Lu2NiMnO6 has a band gap of 1.56 eV.

LuCo3B2 is metallic, so its band gap is 0 eV.